Table 3. Gap of some solids
Material	Eg (eV)
NbMg₂	0
MgSn(OH)₆	4.09
MgDy₂S₄	2.38
Cd0.45Mg0.55Se	2.82